Eg(Zn0.11Cd0.89Se) = 1.82 eV. For ZnSb, the bandgap is 0.56 eV. LiZnPS4 is a wide-gap material with a bandgap of 3.38 eV. K2Mg0.5Zn2.5Se4's bandgap is about 3.06 eV.